The band gap of In2Cu0.9AgTe4 (0.89 eV) is narrower than that of Cs2LiYCl6 (7.5 eV).

CsInTe2 is characterized by a band gap of around 2.16 eV.

Eg(Cs2SnCl2.35Br3.65) = 3.4 eV.

Eg(CsPb2Cl0.93Br4.07) = 3.88 eV.

Eg(Cs2NaYI6) = 3.65 eV.

CsTl0.84Cl3's band gap is 2.5 eV.

With a band gap of approximately 1.07 eV, Cs2ZnGe3Te8 is a semiconductor.

Eg(CsBa2Nb3O10) = 3.25 eV.

CsPbBr2.1Cl0.9 is a semiconductor whose band gap is 2.47 eV.